RbF
Bandgap: 10.3 eV

BaAlBO₃F₂
Bandgap: 7.52 eV

KNiF₃
Bandgap: 6.2 eV

KF
Bandgap: 10.8 eV

EuFBiS₂
Bandgap: 0 eV

LaS0.254Se0.746F
Bandgap: 2.28 eV

KCaF₃
Bandgap: 10.86 eV

C₂₈H₂₀F₄N₆
Bandgap: 0.81 eV

C₂₀H₆F₁₂N₂S₂
Bandgap: 2.91 eV

Zn(OH)F
Bandgap: 3.6 eV